Nb2Sn2O7
Band gap: 2.3 eV

tetrapotassium hexaniobate
Band gap: 3.3 eV